What is the bandgap of Fe₂GeS₄? It is approximately 1.36 eV.

What is the bandgap of CeFe₂Ge₂? It has none, as it is a metal.

CuLa₃GeS₇ is a semiconductor whose bandgap is 2.57 eV.

Sr₂ZnGe₂O₇ has a bandgap of approximately 4.31 eV.